It takes 4.9 eV to lift an electron across the bandgap of YbNbO4.

Nb3Rh is metallic, so its bandgap is 0 eV.

Nb2Pt is a metal ($E_g$ = 0 eV).

Consider Lu3NbO7, which has a bandgap of 3.8 eV.

NbP has a bandgap of 0 eV. It is a metal.

The valence and conduction bands of EuNbO4 are separated by 4.73 eV.